Reported measurements

TbFeAsO (P4/nmm, powder, 293 K) by measurement -> unit cell a = 3.904 Å, c = 8.408 Å
AgO (F-43m) by measurement -> unit cell a = 4.816 Å, 13.96 Å³ per atom